Values from experiment

## EuO (Fm-3m)
Measured results
elastic constant C11: 190 GPa

## SiO2 (P3221, 303 K)
Measured results
elastic constant C11: 86.76 GPa

## MnSi (P213, 6.5 K)
Measured results
elastic constant C11: 320.6 GPa

## Cr (Im-3m, 300 K)
Measured results
elastic constant C11: 350 GPa